| Material | Bandgap (eV) |
|---|---|
| Cu3AsSe4 (I-42m) | 0.88 |
| As4U3 | 0 |
| In3As1.989P1.011 | 0.7 |
| SmZnAsO | 1.9 |
| IrAs2 | 1.0 |
| LaRu4As12 | 0 |